Measured properties

Q: What unit cell has been measured for TiO2 (Pbca, 298 K)?
A: b = 9.17 Å.